{"formula": "InP (F-43m): Bond relaxation parameter of Ga on an In site in InP, (Ga-P length in InP minus In-P length of InP)/(Ga-P length of GaP minus In-P length of InP), from a linear fit over alloy composition taken to the dilute limit; 0 means the host's bond length, 1 means full relaxation to GaP's (uncertainty 0.04)", "source": "lab-measured", "value [1]": 0.8}
{"formula": "Fe2O3 (R-3c, powder): Axial ratio c/a (hexagonal axes) of hematite containing Fe vacancies charge-compensated by hydrogen as hydroxyl (hydrohematite). It is slightly higher than the 2.731-2.734 of anhydrous hematite, as the defects expand the cell mostly along c. The value is the ratio itself, not the change; vacancy content is not stated", "source": "lab-measured", "value [1]": 2.737}
{"formula": "FeSe (Cmme, powder, 50 K): Fractional coordinate z of Se (height above the Fe plane divided by c) at 0.602 GPa and 50 K (0.2659 at 0.028 GPa)", "source": "lab-measured", "value [1]": 0.2703}
{"formula": "SiO2 (P3121): Mode Grueneisen parameter, -dln(frequency)/dln(volume), of the 464 cm-1 A1 Raman mode of alpha-quartz under hydrostatic compression (constant over 0-2 GPa) at room temperature; positive means the mode stiffens on compression", "source": "lab-measured", "value [1]": 0.76}
{"formula": "BaTiO3 (Amm2, 20 K): Approximate relative permittivity of the rhombohedral R3m phase (the phase below orthorhombic Amm2) at 20 K, along the [111] poling direction; the permittivity itself, not a change, and possibly raised by leftover domain contributions", "source": "lab-measured", "value [1]": 40}
{"formula": "Sr(AlSi)2 (P-3m1, powder, 300 K): Pressure derivative of the bulk modulus, B0' = dB/dP, of trigonal SrAl2Si2, from a Murnaghan fit to the measured cell volume against hydrostatic pressure at 300 K with B0 = 64 GPa (positive means stiffening under compression; uncertainty 1)", "source": "lab-measured", "value [1]": 5}
{"formula": "Hf (P63/mmc, 295 K): Axial ratio c/a of hcp Hf at about 55 GPa and room temperature, at the onset of the transition to the omega phase; it rises with pressure from about 1.58 at ambient pressure", "source": "lab-measured", "value [1]": 1.625}
{"formula": "Sr(FeAs)2 (I4/mmm, powder, 295 K): Axial ratio c/a of uncollapsed tetragonal SrFe2As2 at the onset of the collapse, near 10 GPa hydrostatic pressure, down from about 3.15 at ambient pressure (room temperature, approximate)", "source": "lab-measured", "value [1]": 2.85}
{"formula": "CeScO3 (Pnma, powder, orthorhombic perovskite, 300 K): B0', Birch-Murnaghan fit to data up to 12.7 GPa (quasi-hydrostatic)", "source": "lab-measured", "value [1]": 4}
{"formula": "Al4C3 (R-3m, powder, 295 K): Pressure derivative of the bulk modulus, dB/dP at zero pressure (positive means stiffening under compression), from a Birch fit to volumes measured up to 6 GPa at room temperature", "source": "lab-measured", "value [1]": 4.6}
{"formula": "LaCO3F (P-62c, hexagonal bastnäsite, 300 K): K', third-order Birch-Murnaghan fit to measured volumes", "source": "lab-measured", "value [1]": 5.58}
{"formula": "C0.985B0.015 (Fd-3m, doped, cubic diamond): B0' from Vinet equation of state", "source": "lab-measured", "value [1]": 2.6}
{"formula": "LiF (Fm-3m, 295 K): Bridgman parameter g = -(d ln kappa / d ln V) at constant temperature, for the thermal conductivity kappa at room temperature under hydrostatic pressure up to 1 GPa (positive means that the conductivity rises as the crystal is compressed)", "source": "lab-measured", "value [1]": 7.9}
{"formula": "NbC (Fm-3m, powder): Pressure derivative dB/dP of the bulk modulus of rock-salt NbC, fitted with B0 = 281 GPa to the cell volume under compression up to 38 GPa at room temperature (positive: the lattice stiffens as pressure rises; uncertainty 1.5)", "source": "lab-measured", "value [1]": 6.2}
{"formula": "CePt2In7 (I4/mmm, powder, body-centered tetragonal, 293 K): B0' from Birch-Murnaghan fit up to 7.3 GPa", "source": "lab-measured", "value [1]": 5.8}
{"formula": "ZnO (P63mc, 37 K): g factor, with the field along c, of the unpaired spin of the singly negative zinc vacancy, whose hole sits on one basal-plane oxygen neighbour", "source": "lab-measured", "value [1]": 2.0158}